The forbidden gap of caesium fluoride is 9.9 eV.

It takes approximately 5.11 eV to lift an electron across the forbidden gap of KCdCO3F.

Tantalum dioxyfluoride (TaO2F)'s forbidden gap is about 4.1 eV.

Zinc fluoride (ZnF2) has a forbidden gap of approximately 7.0 eV.

For K3WO3F3, E_g = 4.3 eV.

It takes 11.0 eV to lift an electron across the forbidden gap of aluminum trifluoride (AlF3).

Lanthanum trifluoride is an insulator with a forbidden gap of about 9.7 eV.

Barium fluorobromide (BaBrF)'s forbidden gap is about 8.3 eV.

E_g(RbBe2BO3F2) = 8.18 eV.

Take the forbidden gap of YLF (LiYF4) to be 10.3 eV.